Values from experiment

CsPd2F5 (Imma) by measurement -> Néel temperature 38 K